RbPbCO3F has a bandgap of around 4.1 eV.

It takes 1.7 eV to lift an electron across the bandgap of barium orthoplumbate.

The bandgap of Pb3Na is 0 eV, as it is metallic.

How wide is the bandgap in Pb3P2S8? It's approximately 2.4 eV.

Another example is RbPbPSe4, with a bandgap of approximately 2.07 eV.

PbGa2S4 is a semiconductor with a bandgap of 2.38 eV.

SnPbO3 has a bandgap of 2.8 eV.

Pb4SCl6 possesses a bandgap of 2.5 eV.

For UPb3, the bandgap is zero.

Potassium lead chloride is characterized by a bandgap of 4.79 eV.